Table 8. Bandgap of some solids
Material	$E_g$ (eV)
LaAgSb2	0
Ag7PbP3S12	2.09
AgInGeSe4	1.58
AgIn(WO4)2	3.12
AgTlTe2	0.6
Ag2SO4	3.86